UGa3 is a metal, with no band gap.

For lithium gallium ditelluride (LiGaTe2), the band gap is 2.31 eV.